Gap
- PbBi2Nb2O9: 2.88 eV
- NdHfO2N: 3.4 eV
- CsNdNb2O7: 3.64 eV
- Nd4(GeS4)3: 2.62 eV